Band gap
- Mg(SbO3)2: 4.05 eV
- Mg3As2: 2.6 eV
- MgZn2: 0 eV
- MgGa2Se4 (I-4): 2.96 eV
- Ni3Mn: 0 eV
- Ca3Mn2O7: 1.29 eV